Rb₂Au₂Cd₂S₄ possesses a gap of around 2.81 eV.

Consider Cd₂Hg₂Br₂S₂, which has a gap of approximately 2.41 eV.

Cd0.45Mg0.55Se exhibits a gap of approximately 2.82 eV.

The gap in K₂Cd₃Te₄ amounts to about 2.26 eV.

YbCdSn has no gap: it is a metal.

Cd0.99Be0.01Te has a wider gap (1.53 eV) than Cd0.277Hg0.723Te (0.2 eV).

Going from CdTl₂Se₄ to Na₆Cd₇S₁₀, the gap rises from 0.84 eV to 2.62 eV.

For Ba₂CdTeO₆, the gap is about 3.3 eV.